AlF3 (R-3c, powder, 295 K): Fluorine fractional coordinate x, site 18e (x, 0, 1/4), when compressed to 30.3 GPa (0.4275 at zero pressure; a smaller x means more rotation of the AlF6 octahedra) by measurement -> value 0.354 1
Ta (Im-3m, powder): Pressure derivative of the isothermal bulk modulus, dB/dP, of bcc Ta at room temperature and zero pressure (uncertainty 0.5; B = 190 GPa); positive means that pressure stiffens the crystal by measurement -> value 3.7 1
C5H12O4 (I-4): Ratio of the linear compressibilities of the two principal axes (softer over stiffer) of tetragonal I-4 pentaerythritol at a pressure of 4 GPa, down from 8.1 at 1 atm by measurement -> value 2.6 1
Ru (P63/mmc, powder): Axial ratio c/a (the ratio itself, not a change) of hcp Ru with 11.25 at.% of the Ru replaced by Pd (by chemical analysis), Pd-saturated at 1300 °C and quenched by measurement -> value 1.5844 1
SnO2 (P42/mnm): Mode Grüneisen parameter, (bulk modulus/frequency) times d(frequency)/dP, of the soft B1g Raman mode (119 cm-1) of rutile SnO2 under hydrostatic pressure; negative means the mode softens under compression by measurement -> value -8.56 1
GaCuSe2 (I-42d, powder, 6 K): Electron paramagnetic resonance g-factor of the powder line assigned to dilute paramagnetic Ni+ impurity ions in CuGaSe2, at 6 K (trace Ni; a g-factor, not an ordered moment) by measurement -> value 2.338 1
Bi2TeI (C2/m, powder, monoclinic layered, 300 K): B0' of low-pressure phase, Rose-Vinet EOS by measurement -> value 2.99 1
Fe7C3 (Pbca, orthorhombic, 300 K): K0', third-order Birch-Murnaghan, 0-79.2 GPa by measurement -> value 5.1 1
B (R-3m, 293 K): Pressure derivative K' = dK/dP of the bulk modulus of alpha-boron, from cell volumes up to 60 GPa at 293 K (third-order Birch-Murnaghan fit with K = 224 GPa; positive means stiffening under pressure) by measurement -> value 3 1
Zn2Mo3O8 (P63mc, powder, 200 K): Fraction of the tetrahedral (4-fold) Zn sites occupied by Mn when nominally half of all Zn is replaced by Mn (MnZnMo3O8, quenched from 1073 K); most Mn goes to the octahedral site instead by measurement -> value 0.135 1
CaSe (Fm-3m): Pressure derivative of the bulk modulus, dB/dP at zero pressure, of NaCl-type CaSe, with B0 = 51 GPa (positive means it stiffens under compression) by measurement -> value 4.2 1
Cs0.83Fe1.72Se2 (I4/mmm, powder, ThCr2Si2-type average structure): B0', Murnaghan equation of state by measurement -> value 5.8 1
In (I4/mmm, powder, 78 K): Axial ratio c/a of the face-centred tetragonal cell (1 for fcc) of indium with 4 at.% Bi at 78 K, up from 1.08799 at 1 at.% Bi by measurement -> value 1.1004 1
KHF2 (I4/mcm): Pressure derivative of the bulk modulus, K' = dK/dP at zero pressure (positive: stiffens under compression), of tetragonal KHF2, from a third-order Birch-Murnaghan fit to cell volumes up to 12.3 GPa, with K0 = 25.1 GPa; uncertainty 1.9 by measurement -> value 10 1
Kr (Fm-3m): Axial ratio c/a of hcp krypton coexisting with fcc at about 100 GPa (ideal close packing, as in fcc, is 1.633) by measurement -> value 1.631 1
Mg0.98Mn0.02O2H2 (P-3m1, brucite, trigonal, 300 K): dK0T/dP, Reuss bound by measurement -> value 8.9 1
ZnTe (F-43m): Magnitude of the photoelastic constant p11 of ZnTe at 633 nm (fairly near the gap): change in 1/n^2 for light polarised along a cube axis per unit strain along that same axis. The source prints no sign, so this gives the size only and not the direction by measurement -> value 0.144 1
Al0.3Fe0.7OOH (Pmn21, delta-AlOOH type, high-spin Fe3+): K0' from third-order Birch-Murnaghan fit by measurement -> value 4.04 1
GaAs (P63mc, nanostructure): Mode Grüneisen parameter (B0/ω)(dω/dP) of the TO phonon (near 270 cm-1) of wurtzite GaAs at ambient pressure and room temperature, with 532 nm excitation and the zinc-blende B0 = 74.66 GPa; positive means the mode stiffens under hydrostatic pressure; +/-0.05 by measurement -> value 1.15 1
ZrSi2 (Cmcm, (Cmcm setting): Lower bound on the ratio of the linear compressibility along the b axis to that along the a and c axes (Cmcm setting): under pressure b shrinks at least twice as fast, in relative terms by measurement -> value 2 1
Fe3Mo3N (Fd-3m, powder): Pressure derivative of the bulk modulus, dB/dP at zero pressure, from the cell volume under hydrostatic (not uniaxial) compression up to 50 GPa at room temperature; positive means stiffening under compression (uncertainty 0.4) by measurement -> value 4.2 1
FeGe (P6/mmm, hexagonal kagome parent cell): B0' from third-order Birch-Murnaghan fit by measurement -> value 4.7 1
C (Fd-3m): Mode Grüneisen parameter, -dln(frequency)/dln(volume), of the first-order Raman phonon under hydrostatic pressure up to 27 GPa, from the measured slope and a bulk modulus of 442 GPa; positive means the frequency rises under compression by measurement -> value 0.95 1
Rh0.66Pt0.33 (Fm-3m, fcc solid solution, 300 K): B0', third-order Birch-Murnaghan fit by measurement -> value 6.66 1
Pd (Fm-3m, film): Axial ratio c/a of Pd grown in the hcp (P63/mmc) structure instead of fcc, as a (11-20) epitaxial film on Nb(001); above the ideal close-packed 1.63 that corresponds to fcc (one value reported jointly for hcp Cu, Rh, Pd, Ag and Au films) by measurement -> value 1.67 1
AlF3 (R-3c, powder, 295 K): Fluorine fractional coordinate x, site 18e (x, 0, 1/4), when compressed to 49.3 GPa (0.4275 at zero pressure; a smaller x means more rotation of the AlF6 octahedra) by measurement -> value 0.352 1
GaSb (F-43m, polycrystal, 423 K): Bridgman parameter g = -(d ln kappa / d ln V) of the lattice thermal conductivity of as-crystallised polycrystalline GaSb at 423 K, under hydrostatic pressure of 0.15-0.35 GPa; positive means the conductivity rises on compression by measurement -> value 8 1
Fe(SbS2)2 (Pnma): Pressure derivative K' of the bulk modulus from the cell volume under hydrostatic pressure (third-order Birch-Murnaghan fit, 0 to 8.05 GPa, room temperature, K0 = 37.2 GPa; positive means stiffening) by measurement -> value 7 1
Mg0.96Fe2.04O4 (Fd-3m, inverse spinel, 300 K): K' from third-order Birch-Murnaghan (KT0 = 176 GPa) by measurement -> value 4.2 1
ZnTe (F-43m): Magnitude of the photoelastic constant p12 of ZnTe at 633 nm (fairly near the gap): change in 1/n^2 for light polarised along a cube axis per unit strain along a perpendicular cube axis. The source prints no sign, so this gives the size only and not the direction by measurement -> value 0.094 1
SmS (Fm-3m): Poisson's ratio for uniaxial stress along [110] with the transverse strain along [001]: minus the [001] strain per unit [110] strain, in the small-strain limit. Positive means that [001] contracts when [110] is stretched by measurement -> value 0.053 1
Mg0.975Al0.102Si0.922O2.974 (Pnma, doped, orthorhombic distorted perovskite, 300 K): K'T0, BM3 fit by measurement -> value 3.96 1